Table 7. Band gap of some solids
Material	E_g (eV)
RbHgSbSe3	1.75
silver bismuth diselenide	0.6
thallium indium selenide (TlInSe2)	1.21
TlGaSnSe4	1.95